Consider rubidium tetrachloroaurate, which has a band gap of 2.37 eV. What is the band gap of plutonium? It has none, as it is a metal.